Reported measurements

[lab-measured] ZnIn2S4 (R3m, from a fit that assumes a direct allowed transition, at 91 K, by optical absorption, on a single crystal): optical gap = 2.99 eV
[lab-measured] C24H12 (P21/c, film, 100 nm, electron energy-loss spectroscopy): optical gap = 2.8 eV
[lab-measured] Cs4PbCl6 (R-3c, polycrystal, optical absorption): optical gap = 4.17 eV
[lab-measured] ScPO4 (I41/amd, excitonic (Urbach) absorption edge): optical gap = 7.0 eV
[lab-measured] WS1.4Se0.6 (P63/mmc, 1 layer, micro-photoluminescence peak): optical gap = 1.81 eV
[lab-measured] C16H8I2N2O2 (P21/c, film, 20 nm, UV-vis absorption): optical gap = 1.68 eV
[lab-measured] RbZn2BBr2O3 (R32, UV absorption edge (214 nm)): optical gap = 5.79 eV
[lab-measured] YH3 (P-3c1, film, hcp-type gamma phase, optical measurement): optical gap = 2.63 eV
[lab-measured] MoS1.68Se0.32 (P63/mmc, 1 layer, A exciton in transmission, 0 K): optical gap = 1.91 eV
[lab-measured] Zn2PN3 (Cmc21, at an unstated temperature, by diffuse reflectance spectroscopy, on a powder): optical gap = 3.7 eV
[lab-measured] Mo0.82W0.18S0.28Se1.72 (P-6m2, 1 layer, room-temperature photoluminescence peak): optical gap = 1.58 eV
[lab-measured] CeO2 (Fm-3m, from O 2p to Ce 4f states, at an unstated temperature, by diffuse reflectance): optical gap = 3.25 eV
[lab-measured] YTaO4 (P2/c, at an unstated temperature, from absorption and luminescence, on a powder): optical gap = 5.1 eV
[lab-measured] Ca3Fe2O5Cl2 (I4/mmm, from a direct-gap Tauc fit, at an unstated temperature, by optical absorption): optical gap = 2.08 eV
[lab-measured] Pr3IrO7 (Cmcm, roughly, at room temperature, from the optical conductivity, on a single crystal): optical gap = 0.5 eV
[lab-measured] KTiAsO5 (Pna21, polarized transmission, along c): optical gap = 3.15 eV
[lab-measured] Cs2NaLu0.995Ce0.005Br6 (Fm-3m, first exciton maximum in the excitation spectrum of self-trapped exciton emission, 10 K): optical gap = 6.46 eV
[lab-measured] CuGaO2 (R-3m, film, optical absorption): optical gap = 3.6 eV
[lab-measured] In1.9Zn0.1O3 (Ia-3, nanostructure, UV-visible absorption): optical gap = 3.9 eV
[lab-measured] Cu2O (Pn-3m, film, UV-vis absorption): optical gap = 2.35 eV
[lab-measured] CuSbSe2 (Pnma, taken as an indirect gap, at an unstated temperature, by diffuse reflectance, on a powder): optical gap = 1.04 eV
[lab-measured] AgHgAsS3 (Cc, at an unstated temperature): optical gap = 1.9 eV
[lab-measured] Cu2O (Pn-3m, film, optical absorption): optical gap = 2.1 eV
[lab-measured] Cs2SnI4Br2 (Fm-3m, UV-vis-NIR absorption edge): optical gap = 1.4 eV